Reported measurements

## TiSi2 (P6222): Relative increase of the unit-cell volume of hexagonal C40 (Ti,Nb)Si2 for each at.% of Nb replacing Ti on the metal site (positive means expansion); slope within the C40 solid solution, which at 1000 degC runs from about 21-24% Nb to NbSi2
Experimental results
value: 0.034 % per at.% Nb